Some typical values of the bandgap are 2.09 eV for B4C, 0 eV for MoC0.5B0.5, 0 eV for MoC, 0 eV for ThC2, 6.18 eV for CH4N2O, 3.4 eV for MnCN2, 2.5 eV for C14H14N2O2, 2.5 eV for Al4SiC4, 6.42 eV for CH6BF4N3 and 3.9 eV for C14H10.